Reported measurements

formula, source, unit cell
"TaS2 (P63/mmc, 2H)", measured, c = 12.08 Å
La0.6Bi0.4FeO3 (Pnma), measured, "a = 5.57 Å, b = 7.86 Å, c = 5.55 Å"
"ZrS2 (P-3m1, trigonal layered 1T)", measured, "a = 3.66 Å, c = 5.82 Å"
"C18H18O5 (C2, 298 K)", measured, 9.3 Å³ per atom
"HoCrWO6 (Pna21, powder, polar orthorhombic, ordered Cr/W, Pna2_1 setting, 300 K)", measured, "a = 10.87 Å, b = 5.17 Å, c = 7.31 Å"
"LaFeO3 (Pnma, 275 K)", measured, "a = 5.56 Å, b = 7.85 Å, c = 5.55 Å, 12.1 Å³ per atom"
Zn3(PO4)2 (C2/c), measured, "a = 8.14 Å, b = 5.63 Å, c = 15.04 Å"
"Ca0.9975Mn0.0025Ga4O7 (C2/c, 298 K)", measured, "a = 13.12 Å, b = 9.11 Å, c = 5.61 Å"
TlV5Se8 (C2/m), measured, "a = 18.35 Å, b = 3.47 Å, c = 8.9 Å"
"K2ZnSn2Se6 (P4/ncc, 293 K)", measured, "a = 8.15 Å, c = 19.57 Å, 29.6 Å³ per atom"
CdI2 (P3m1), measured, "a = 4.24 Å, c = 47.84 Å, 35.5 Å³ per atom"
TeH3CCl3 (P21/c), measured, 18.8 Å³ per atom
CrBrO (Pmmn), measured, "a = 3.23 Å, b = 3.86 Å, c = 8.36 Å, 17.4 Å³ per atom"
"EuH9C5N2O8 (C2221, 296 K)", measured, "a = 6.74 Å, b = 18.65 Å, c = 8.55 Å, 10.7 Å³ per atom"
Hg2TeO3 (Pma2), measured, "a = 10.58 Å, b = 5.96 Å, c = 3.75 Å, 19.7 Å³ per atom"
"Ba2YIrO6 (Fm-3m, powder, cubic ordered double perovskite, 300 K)", measured, a = 8.35 Å